{"formula": "TiGaCo2 (Fm-3m)", "source": "experimental", "unit cell": "a = 5.84 Å, 12.5 Å³ per atom"}
{"formula": "C9H11AlO2Se (P-1, 163 K)", "source": "experimental", "unit cell": "11.4 Å³ per atom"}
{"formula": "Nb1.07S2 (R3m, 3-layer polytype)", "source": "experimental", "unit cell": "a = 3.32 Å, c = 17.88 Å"}
{"formula": "Sc2MnS4 (Fd-3m, powder, 1.6 K)", "source": "experimental", "unit cell": "a = 10.6 Å"}
{"formula": "LiC6N4 (P2/c, 100 K)", "source": "experimental", "unit cell": "15.2 Å³ per atom"}
{"formula": "Mg7P6H4O24 (P-1, 296 K)", "source": "experimental", "unit cell": "10.2 Å³ per atom"}
{"formula": "MnAs (P63/mmc, powder, hexagonal NiAs-type (alpha), 298 K)", "source": "experimental", "unit cell": "a = 3.72 Å, c = 5.71 Å"}
{"formula": "Eu2Pb (Pnma)", "source": "experimental", "unit cell": "a = 7.87 Å, b = 5.4 Å, c = 10.03 Å, 35.5 Å³ per atom"}
{"formula": "ZrSi2 (Cmcm, powder)", "source": "experimental", "unit cell": "a = 3.7 Å, b = 14.76 Å, c = 3.66 Å"}
{"formula": "H10C3N2O2 (Pna21, 100 K)", "source": "experimental", "unit cell": "a = 9.35 Å, b = 6.98 Å, c = 9.15 Å, 8.8 Å³ per atom"}
{"formula": "NaZrS2 (R-3m, 3-layer polytype, powder)", "source": "experimental", "unit cell": "c = 20.48 Å"}
{"formula": "MgAl10O16 (Fd-3m)", "source": "experimental", "unit cell": "a = 7.96 Å"}
{"formula": "YbGa2 (P63/mmc, 293 K)", "source": "experimental", "unit cell": "a = 4.45 Å, c = 7.2 Å, 20.6 Å³ per atom"}
{"formula": "Sr2Cr3(AsO)2 (I4/mmm, powder, 4 K)", "source": "experimental", "unit cell": "a = 4 Å, c = 18.72 Å"}
{"formula": "Cs2Cu3Ge5O14 (P-1, 300 K)", "source": "experimental", "unit cell": "a = 6.36 Å, b = 7.23 Å, c = 7.94 Å"}
{"formula": "Au2O3 (Fdd2)", "source": "experimental", "unit cell": "a = 10.52 Å, b = 12.83 Å, c = 3.84 Å, 12.9 Å³ per atom"}
{"formula": "Pb1.02Se0.8Te0.2 (Fm-3m)", "source": "experimental", "unit cell": "a = 6.17 Å"}
{"formula": "AgPdF6 (P-1)", "source": "experimental", "unit cell": "13.2 Å³ per atom"}
{"formula": "KCHN4 (P-6)", "source": "experimental", "unit cell": "a = 14 Å, c = 10.73 Å"}
{"formula": "Ba(AgAs)2 (I4/mmm, 295 K)", "source": "experimental", "unit cell": "a = 4.6 Å, c = 10.87 Å"}
{"formula": "YV4O8 (P21/c, powder, alpha, monoclinic, CaFe2O4-related, P12_1/n1 setting, 295 K)", "source": "experimental", "unit cell": "a = 9.12 Å, b = 10.68 Å, c = 5.78 Å"}
{"formula": "Ho2Si3Rh (P-62c)", "source": "experimental", "unit cell": "a = 8.09 Å, c = 7.8 Å, 18.4 Å³ per atom"}
{"formula": "C16H6AuCuF10N2 (P1, 173 K)", "source": "experimental", "unit cell": "12.3 Å³ per atom"}
{"formula": "NbAs2 (C2/m, powder)", "source": "experimental", "unit cell": "a = 9.4 Å, b = 3.39 Å, c = 7.82 Å"}
{"formula": "LaV0.9Nb0.1O4 (I41/a, scheelite tetragonal, 300 K)", "source": "experimental", "unit cell": "a = 5.32 Å, c = 11.73 Å"}
{"formula": "PrAu2Si2 (I4/mmm, powder, 1.5 K)", "source": "experimental", "unit cell": "a = 4.29 Å, c = 10.22 Å"}
{"formula": "Bi1.8Gd0.2Te3 (R-3m, doped, rhombohedral Bi2Te3 type (hexagonal axes))", "source": "experimental", "unit cell": "c = 30.48 Å"}
{"formula": "BaGd2ZnO5 (Pnma, powder, orthorhombic green phase (BaY2CuO5 type), (Pbnm setting)", "source": "experimental", "unit cell": "a = 7.16 Å, b = 12.49 Å, c = 5.77 Å"}
{"formula": "Ta5GeB2 (I4/mcm)", "source": "experimental", "unit cell": "a = 6.24 Å, c = 11.58 Å"}
{"formula": "CsSmS2 (R-3m)", "source": "experimental", "unit cell": "a = 4.16 Å, c = 24.07 Å"}
{"formula": "Bi4S4Br3Cl (Pnma)", "source": "experimental", "unit cell": "a = 8.08 Å, b = 4.04 Å, c = 9.85 Å"}
{"formula": "Fe0.92Cr2S4 (Fd-3m)", "source": "experimental", "unit cell": "a = 9.99 Å"}